Cobalt monogermanide has no band gap: it is a metal.

The band gap of Ge0.914Sn0.086 is about 0.59 eV.

Cu1.95Zn1.00Ge0.37Si0.64Se4 is characterized by a band gap of approximately 1.78 eV.

Ba₃GeO has a band gap of approximately 0.58 eV.